| Compound | $E_g$ (eV) |
|---|---|
| YVO4 | 3.7 |
| Zn3Ta2O8 | 4.5 |
| Pr2TeO2 | 2.6 |
| La2O2SO4 | 5.3 |
| CdSnO3 | 3.0 |
| KClO4 | 6.0 |